| Material | Band-gap energy (eV) |
|---|---|
| ZnTiO3 | 3.1 |
| MgTi2O5 | 3.6 |
| K0.5Bi0.5TiO3 | 3.01 |
| Sr3Ti2O5F4 | 3.51 |
| PbHg3Ti4O12 | 2.12 |
| Cu3TiO4 | 2.15 |